Ag₂Nb₄O₁₁ is characterized by a band gap of 3.1 eV.

For NbRuSi, the band gap is zero.

Nb₂InC is metallic, so its band gap is 0 eV.

Nb₃Sn₂ has no band gap: it is a metal.

For Nb₃In, the band gap is zero.

What is the band gap of Nb₂CCl₂? It has none, as it is a metal.